PtBiTe is metallic, so its band gap is 0 eV. AgInTe2 possesses a band gap of around 0.96 eV. PbBi2Te4 exhibits a band gap of 0.2 eV. How wide is the band gap in Sm2Te3? It's approximately 0.7 eV.